The accepted value for the gap of Tl3TaS4 is 2.6 eV. Another example is NiS, with a gap of approximately 0.15 eV. Cu2CdGeS4's gap is 2.05 eV. Eg(TiS3) = 1.07 eV. BaCu2S2 is a semiconductor. Its gap is 2.3 eV. The valence and conduction bands of Gd2S3 are separated by 2.55 eV. NaInS2 and Cu2CdSiS4 have gaps of 2.3 and 2.45 eV, respectively. Ti2S is a metal, with no gap. For Hg4BiS2Cl5, Eg = 2.52 eV.